Experimental results

compound & method & value [K] \\
\hline
Fe (Fm-3m, nanostructure): Neel temperature of fcc Fe at ambient pressure (antiferromagnetic order below it, paramagnetic above) & experiment & 67 \\
NaFeO2 (R-3m): temperature below which the incommensurate antiferromagnetic order gives way to the commensurate collinear antiferromagnetic ground state & experiment & 4.8 \\